Bandgap
- lead oxymolybdate: 4.25 eV
- Pb4(BO3)2SO4: 3.65 eV
- Sr2MnGe2O7: 3.5 eV
- SrPd3O4: 0.22 eV